The gap of HfS0.4Se1.6 (1.35 eV) is narrower than that of Ta0.5Hf0.5N0.5O1.5 (2.27 eV). Li2HfTeO6 has a gap of around 3.98 eV. CsHfCuSe3 is known to have a gap of around 1.2 eV. How wide is the gap in hafnium triselenide (HfSe3)? It's 1.02 eV. The gap of GaHf2 is 0 eV, as it is metallic. The accepted value for the gap of Ba2Hf0.96Zr1.04S6 is 1.92 eV. Hafnium diselenide is a semiconductor. Its gap is about 1.13 eV. It takes 1.2 eV to lift an electron across the gap of RbHfCuSe3. HfGe has no gap: it is a metal.